Gap
- Ge2Sb2Te5: 0.5 eV
- Hg2GeTe4: 0.4 eV